| Compound | E_g (eV) |
|---|---|
| YZnAsO | 1.9 |
| lithium platinate | 2.3 |
| YRuO3 | 0.07 |
| BaSn(PO4)2 | 3.65 |
| Bi2Ga4O9 | 2.75 |
| trivanadium pentoxide (V3O5) | 0.62 |